The band gap in lanthanum niobate (LaNbO4) amounts to 4.35 eV.

LaPt2 is a metal (Eg = 0 eV).